How wide is the gap in CdGaInS₄? It's 2.58 eV.

E_g(Ga₂Se₃ (sphalerite)) = 1.98 eV.

For KGaSnS₄, the gap is 2.1 eV.

AgGaO₂ (β) is a semiconductor whose gap is 2.18 eV.

The gap of TiGa₃ is 0 eV, as it is metallic.

MnGa₄ is a metal, with no gap.